Take the band gap of Cd2Ta2O7 to be 3.35 eV. The conduction band of Ca2InSbO6 lies about 4.5 eV above its valence band.